The band gap is 3.61 eV for CuBS2 and 6.56 eV for Ba2B5O9Cl.